{"formula": "Fe0.612Ni0.388 (Fm-3m, elastic)", "source": "lab-measured", "Debye temperature [K]": 369}
{"formula": "Sr (Fm-3m)", "source": "lab-measured", "Debye temperature [K]": 147}
{"formula": "Cr (Im-3m)", "source": "lab-measured", "Debye temperature [K]": 630}
{"formula": "Pb1.4Bi0.6Pd (I4/mcm, calorimetric)", "source": "lab-measured", "Debye temperature [K]": 156.5}
{"formula": "PtBi2 (Pa-3, cubic beta phase, calorimetric)", "source": "lab-measured", "Debye temperature [K]": 199}
{"formula": "WTe2 (Pmn21, from the heat capacity)", "source": "lab-measured", "Debye temperature [K]": 134}
{"formula": "Pr2CuO4 (I4/mmm, calorimetric)", "source": "lab-measured", "Debye temperature [K]": 361}
{"formula": "Cu2ZnSnS4 (I-4, polycrystal, calorimetric)", "source": "lab-measured", "Debye temperature [K]": 294}
{"formula": "FeGa3 (P42/mnm, calorimetric)", "source": "lab-measured", "Debye temperature [K]": 382}
{"formula": "BaCo1.78Ir0.22As2 (I4/mmm, calorimetric)", "source": "lab-measured", "Debye temperature [K]": 300}
{"formula": "Sr2MnZn2As2O2 (I4/mmm, polycrystal, calorimetric)", "source": "lab-measured", "Debye temperature [K]": 252}
{"formula": "SrPdGe3 (I4mm, polycrystal, calorimetric)", "source": "lab-measured", "Debye temperature [K]": 268}
{"formula": "BaIr2 (Fd-3m, polycrystal, calorimetric)", "source": "lab-measured", "Debye temperature [K]": 147}
{"formula": "TaS2 (P63/mmc, 2H, calorimetric)", "source": "lab-measured", "Debye temperature [K]": 236}
{"formula": "NbCr2 (Fd-3m)", "source": "lab-measured", "Debye temperature [K]": 454}
{"formula": "TiB2 (P6/mmm, elastic)", "source": "lab-measured", "Debye temperature [K]": 1217}
{"formula": "LaFeGe3 (I4mm, polycrystal, calorimetric)", "source": "lab-measured", "Debye temperature [K]": 298}
{"formula": "PbTe (Fm-3m, rock salt, elastic, 0 K)", "source": "lab-measured", "Debye temperature [K]": 176.7}
{"formula": "FeSb2 (Pnnm, calorimetric)", "source": "lab-measured", "Debye temperature [K]": 348}
{"formula": "Ba2FeReO6 (Fm-3m, from the low-temperature heat capacity, on a polycrystal)", "source": "lab-measured", "Debye temperature [K]": 354}
{"formula": "TaSnS2 (P63/mmc, polycrystal, calorimetric)", "source": "lab-measured", "Debye temperature [K]": 229}
{"formula": "ScPRh (P-62m, polycrystal, calorimetric)", "source": "lab-measured", "Debye temperature [K]": 287}
{"formula": "CaPd2P2 (I4/mmm, calorimetric)", "source": "lab-measured", "Debye temperature [K]": 278}
{"formula": "FeSe (P4/nmm, roughly, from the speeds of sound, on a single crystal)", "source": "lab-measured", "Debye temperature [K]": 200}